| Crystal | $E_g$ (eV) |
|---|---|
| CuRhO₂ | 1.9 |
| CeBRh₃ | 0 |
| Rh₅Y | 0 |
| Ce₂RhIn₈ | 0 |